Band-gap energy
- KCu₄Se₃: 0 eV
- CuFeS₂: 0.53 eV
- CuGaSe0.75Te1.25: 1.44 eV
- Cu₂ZnGeS₄ (orthorhombic): 2.1 eV
- Cu₂HgGeS₄: 1.6 eV
- SrCu₂As₂: 0 eV
- LaNi₃Cu₂: 0 eV
- U₃Cu₃Sn₄: 0 eV
- Cu₂WO₄: 1.97 eV
- Cu₃PSe₄: 1.35 eV